Ag6PS5Br possesses a band gap of 1.95 eV. The band gap in Pb10Ag3Sb11S28 amounts to about 1.39 eV.